- MgB2 (P6/mmm, powder, 295 K): Linear compressibility along c (normal to the boron planes), -(1/c) dc/dP, from room-temperature compression in helium up to 12 GPa (positive means c shrinks under hydrostatic pressure): value (experimental) 0.003 1/GPa
- Mg2SiO4 (Pnma): Fractional volume change of the larger MgO6 octahedron (M2 site, on the mirror plane) of forsterite per GPa of hydrostatic pressure, mean over 0 to about 8 GPa at room temperature; negative means it shrinks: value (experimental) -0.0079 1/GPa
- Fe2O3 (R-3c): Linear compressibility -(1/d0) dd/dP of the shorter Fe-O bond, to the unshared octahedral face (positive: shortens under pressure), linear fit from 0 to 25.3 GPa: value (experimental) 0.00126 1/GPa
- MgB2 (P6/mmm, powder, 295 K): Linear compressibility along a (in the boron plane), -(1/a) da/dP, from room-temperature compression in helium up to 12 GPa (positive means a shrinks under hydrostatic pressure): value (experimental) 0.0016 1/GPa
- BS (R-3m, powder, rhombohedral, gamma-GaS type, 300 K): d ln(omega)/dP at P=0, A1(3): value (experimental) 0.0136 1/GPa
- Al2SiO5 (Pnma): Linear compressibility of the mean Si-O bond in sillimanite under hydrostatic pressure, 0 to 5.29 GPa; positive means the bond shortens: value (experimental) 0.00089 1/GPa
- MgTi2O5 (Cmcm): Linear compressibility -(1/d)(dd/dP) of the mean M1-O bond (Mg-rich octahedron) under hydrostatic pressure up to 7.51 GPa; positive means the bond shortens: value (experimental) 0.00243 1/GPa
- SiO2 (P43212): Zero-pressure slope with hydrostatic pressure of the Si-O-Si angle of alpha-cristobalite divided by its room-pressure value of 146.49 degrees (negative: the angle closes on compression): value (experimental) -0.039 1/GPa
- InSe (R3m, 3-layer polytype): Linear compressibility along the c axis (across the layers) of γ-InSe under hydrostatic pressure, -(1/c)dc/dP in the low-pressure range; positive means that c shrinks: value (experimental) 0.016 1/GPa